Ba2TeO is known to have a band gap of 2.93 eV. BaNi2As2 is a metal (E_g = 0 eV). For BaBrI, E_g = 5.58 eV. BaCu3GaS4 has a 2.2 eV band gap.